Bandgap
- LaPd₂Sb₂: 0 eV
- HoNiSb: 0.15 eV